Be5Ir has a band gap of 0 eV. It is a metal. The band gap of iridium diphosphide is approximately 1.1 eV. IrNb is metallic, so its band gap is 0 eV. The conduction band of CuIr2S4 lies 0.15 eV above its valence band.